Band gap
- V6C5: 0 eV
- tetravanadium heptoxide: 0.15 eV
- Zn3V2TeO10: 2.96 eV
- Ti0.993V0.007O2: 3.18 eV
- CsHf0.5W1.5O6: 3.5 eV
- tungsten(IV) sulfide (WS2): 1.35 eV